The band gap is 2.7 eV for NaYbS₂, 3.7 eV for ZnLu₂S₄, 2.75 eV for Cu₃TaS₄, 0.9 eV for Cr₂S₃, 0.27 eV for NiS₂, 0 eV for TlMo₆S₈, 0.33 eV for PbS0.5Se0.5, 3.52 eV for Sr₂ZnSn₂OS₆, 0 eV for MnTa₄S₈ and 3.1 eV for ZnS0.7O0.3.